Experimental results

HgI (I4/mmm, 295 K): Relative pressure coefficient (1/ν)(dν/dP) of the Hg-I stretching A1g Raman mode of Hg2I2 (192 cm-1 at ambient pressure), under hydrostatic pressure in the tetragonal phase below 9 kbar, at room temperature; positive means the mode stiffens on compression | measured | value 0.6 1e-3 1/kbar